| Compound | Band gap (eV) |
|---|---|
| Th3N4 | 1.7 |
| Li3GaN2 | 4.15 |
| Sr(ZnN)2 | 1.6 |
| Na2SrGeS4 | 3.8 |